Band gap
- HgMg: 0 eV
- magnesium silicide: 0.78 eV
- tristrontium magnesium disilicate (Sr3MgSi2O8): 5.96 eV
- dimagnesium cobalt pentahydride: 2.0 eV